KBe2BO3F2
Forbidden gap: 8.43 eV

KB3P2S10
Forbidden gap: 3.49 eV

K2BaSnS4
Forbidden gap: 3.09 eV

KZrCuS3
Forbidden gap: 1.4 eV

K4Nb6O17
Forbidden gap: 3.3 eV

KAl0.33Te1.67O6
Forbidden gap: 2.05 eV

K2HgSnSe4
Forbidden gap: 2.01 eV

KThCuS3
Forbidden gap: 2.95 eV

K2Ag2GeSe4
Forbidden gap: 2.0 eV

KBr
Forbidden gap: 7.4 eV